Band gap
- lanthanum monotelluride: 0 eV
- In8S2.82Te12.18: 1.12 eV